For Sr3B6Rh8, the band gap is zero. For Sr(RuO3)2, E_g = 0.4 eV. What is the band gap of SrNi2P2? It has none, as it is a metal. Consider Sr2TaInO6, which has a band gap of approximately 3.84 eV. SrBi2O6 is characterized by a band gap of 1.93 eV. It takes about 1.07 eV to lift an electron across the band gap of SrFBiS2. The band gap of SrBi2Nb2O9 is 3.43 eV. SrSnO3 exhibits a band gap of 4.16 eV. Another example is SrCl2, with a band gap of 7.5 eV. Another example is SrZnSiSe4, with a band gap of around 1.93 eV.